Some typical values of the bandgap are 0.28 eV for Pb0.975Na0.025Se0.5S0.25Te0.25, 1.27 eV for Na3In2P3, 1.5 eV for NaSn0.5Fe0.5S2 and 0.9 eV for NaV2O5.